Table 3. Gap of some solids
Material	$E_g$ (eV)
La0.92Bi1.08S3	0.98
La3Sb4Au3	0.15
AgLaSiS4 (P21/c)	3.33
LaNi12B6	0
LaNi2P2	0
LaBe13	0